| Crystal | E_g (eV) |
|---|---|
| NiB | 0 |
| Ni3B | 0 |
| NiZr2 | 0 |
| CeNi2 | 0 |
| TmNiSb | 0.26 |
| Ni21Zr8 | 0 |
| Ni0.3333TiS2 | 0 |
| HfNi2Al | 0 |
| CeNi5 | 0 |
| Ni2P | 0 |